composition, source, elastic constant C44 [GPa]
"TeO2 (P41212, 303 K)", experimental, 26.6
Li (Im-3m), experimental, 9.6
"SrF2 (Fm-3m, 300 K)", experimental, 31.87
Al0.995Fe0.005HO2 (Pnma), experimental, 98
"Ca3TaGa3Si2O14 (P321, 296 K)", experimental, 41.7
Cr2O3 (R-3c), experimental, 159
"Bi (R-3m, 4.2 K)", experimental, 13.5
"KLiSO4 (P63, 295 K)", experimental, 21.1
FeNi (Fm-3m), experimental, 105.9
"CsCl (Pm-3m, 300 K)", experimental, 8.08
"CsNiCl3 (P63/mmc, 295 K)", experimental, 6
"NaCl (Fm-3m, 300 K)", experimental, 12.68
MnAl2O4 (Fd-3m), experimental, 124.9
"ZrAl3 (I4/mmm, 295 K)", experimental, 87.2
ZrO2 (P21/c), experimental, 100
MoS2 (P63/mmc), experimental, 18.08
"Y3Fe5O12 (Ia-3d, 293 K)", experimental, 75.1
"LiNbO3 (R3c, 296 K)", experimental, 59.84
Be2SiO4 (R-3), experimental, 91.4
Fe3Al (Fm-3m), experimental, 131.7
Fe0.61Ni0.39 (Fm-3m), experimental, 96
YCu (Pm-3m), experimental, 31.9
"KCl (Fm-3m, 300 K)", experimental, 6.29
Hf0.818Y0.182O1.909 (Fm-3m), experimental, 60
Cs2AgBiBr6 (Fm-3m), experimental, 8.56
"LiI (Fm-3m, at room temperature)", experimental, 14.2
Fe1.087Ni2.913 (Fm-3m), experimental, 119.2
"NaBr (Fm-3m, 300 K)", experimental, 9.98
HoVO4 (I41/amd), experimental, 48.5
"MnAlCu2 (Fm-3m, 300 K)", experimental, 94.1
"AgBr (Fm-3m, 195 K)", experimental, 7.65
Ca0.96Na0.04Al1.96Si2.04O8 (P-1), experimental, 24.6